Table 8. Energy gap of some solids
Material	$E_g$ (eV)
C10H4N4S4	2.61
K2Hg6S7	1.51